Experimental results

- Li3N (P6/mmm, along c): Curie-Weiss effective moment (not an ordered or saturation moment) per Ni dopant in Li2(Li0.929Ni0.071)N, Ni on the linearly coordinated Li site, field parallel to c, fitted over 150-300 K; the spin-only effective moment of Ni+ is 1.7 muB: value (measured) 2.6 muB per Ni